Bi3TiNbO9 is a wide-gap material whose forbidden gap is 3.1 eV.

It takes 3.8 eV to lift an electron across the forbidden gap of LuVO4.

It takes around 2.13 eV to lift an electron across the forbidden gap of BaV2SeO8.

Ag5Pb2O6 is a metal (Eg = 0 eV).

SrTiO3's forbidden gap is approximately 3.2 eV.

Pb2MoO5 is characterized by a forbidden gap of 4.25 eV.

Sr2CrNbO6 (Eg = 2.36 eV) is a semiconductor.

For V2PbO6, the forbidden gap is 2.6 eV.

For Ba2DySbO6, the forbidden gap is 4.52 eV.

What is the forbidden gap of BaNbO2N? It is about 1.7 eV.